SnS1.76Se0.24 is a semiconductor. Its forbidden gap is 1.95 eV.

Cu2Tl2SnS4 is a semiconductor with a forbidden gap of 1.4 eV.

The accepted value for the forbidden gap of barium metastannate is about 3.1 eV.

NaInSnS4 exhibits a forbidden gap of 2.4 eV.

Tl4Sn5S12 is characterized by a forbidden gap of around 1.51 eV.

What is the forbidden gap of neodymium tin oxide (Nd2Sn2O7)? It is 3.5 eV.

The forbidden gap of IrSn2 is 0 eV, as it is metallic.

Zr5Sn3 has a forbidden gap of 0 eV. It is a metal.

Take the forbidden gap of Tl0.9In0.9Sn0.1Se2 to be 1.66 eV.

Gd2SnSe5 has a 1.7 eV forbidden gap.